CsPbBr1.2Cl1.8
Band gap: 2.65 eV

cesium iodate
Band gap: 4.2 eV